Zn0.95Mg0.05O's band gap is around 3.26 eV. ZnCe6Si2S14 (E_g = 1.8 eV) is a semiconductor. Zn2NBr is a wide-gap material. Its band gap is 3.28 eV. For Ce2Zn17, the band gap is zero. What is the band gap of SrZnGeS4? It is approximately 3.63 eV. The band gap in Cu2ZnSnSe4 amounts to 1.0 eV.